Cs₂SnI₃Br₃ exhibits a band gap of approximately 1.43 eV.

The band gap is 2.98 eV in Cs₄MnSb₂Cl₁₂, against 2.42 eV in CsSnBr0.99Cl2.01.

CsOs₂O₆ is a metallic conductor, and has no band gap.

Cesium hexaiodotellurate(IV) (Cs₂TeI₆) is known to have a band gap of approximately 1.5 eV.

Consider CsCuZrS₃, which has a band gap of 1.42 eV.

CsPbBr0.6Cl2.4 exhibits a band gap of around 2.79 eV.

Take the band gap of K₂CsSb to be about 1.0 eV.

The accepted value for the band gap of caesium cadmium chloride is about 4.75 eV.

How wide is the band gap in CsPbBr1.8Cl1.2? It's 2.53 eV.